Sr2RuO4 (I4/mmm): Effective paramagnetic moment induced per Ir atom substituted for Ru in Sr2Ru1-xIrxO4 single crystals with x up to 0.03, from the susceptibility (isotropic; not an ordered moment) | measured | value 0.7 muB per Ir